| Crystal | Eg (eV) |
|---|---|
| Ba2As2Se5 | 1.45 |
| RhAs2 | 1.15 |